composition	value (experimental) [1e-5 kbar^-1]
Si2N2O (Cmc21, powder, along c): Average linear compressibility along the c axis (the polar axis of Cmc21), -(1/c)(dc/dP), for pressures up to 23 kbar; positive means the axis shortens under pressure	25
Si2N2O (Cmc21, powder, along a): Average linear compressibility along the a axis (the long axis of Cmc21), -(1/a)(da/dP), for pressures up to 23 kbar; positive means the axis shortens under pressure	21